E_g(ZnSc2S4) = 2.1 eV.

Zinc (Zn) is a metal, with no gap.

The valence and conduction bands of zinc thioaluminate (ZnAl2S4) are separated by about 3.42 eV.

Zn0.24Ga0.76N0.76O0.24 is known to have a gap of about 2.78 eV.

The valence and conduction bands of K2Zn3Se4 are separated by about 3.0 eV.

ZnCd3O4 (E_g = 2.8 eV) is a semiconductor.